Some typical values of the forbidden gap are 0 eV for Er₂Al₃Si₂, 0 eV for ZrRuSi, 2.0 eV for SiSn₂S₄ and 1.08 eV for Ru₂Si₃ (orthorhombic).